| Compound | Gap (eV) |
|---|---|
| NaBiMo1.5W0.5O8 | 3.13 |
| Zr3Bi | 0 |